Laboratory data

compound	unit cell (measured)
Ba2TiO4 (Pna21)	a = 22.952 Å, b = 10.54 Å, c = 6.107 Å, 17.59 Å³ per atom
TlVF6 (R-3, powder)	a = 7.53 Å
EuAu3In3 (Pmmn)	a = 4.542 Å
C18H18O6Zn (C2, 299 K)	9.98 Å³ per atom
Na2.9375PS3.9375Cl0.0625 (P-421c, doped, tetragonal)	c = 7.092 Å
Fe0.65Co0.35Ge2 (I4/mcm, 4.2 K)	a = 5.835 Å, c = 4.984 Å
C5H7O3N3 (P21/c, 90 K)	9.42 Å³ per atom
ThPb3 (Pm-3m)	a = 4.856 Å
Yb2PdGe6 (Cmce)	a = 8.143 Å
K2CuSi4O10 (P21/m)	14.14 Å³ per atom
Y2MgCu2 (P4/mbm)	a = 7.627 Å, c = 3.741 Å, 21.76 Å³ per atom
Rb2TeO3 (C2/m)	22.73 Å³ per atom